Ca2V2O7 is a semiconductor with an energy gap of 2.67 eV. CuGa0.3Al0.7O2 ($E_g$ = 2.1 eV) is a semiconductor.